What is the gap of S? It is 2.6 eV.

Take the gap of HgGa2S4 to be 2.84 eV.

The gap in Cu2MnSnS4 amounts to about 1.59 eV.

For K2TiCu2S4, the gap is 2.04 eV.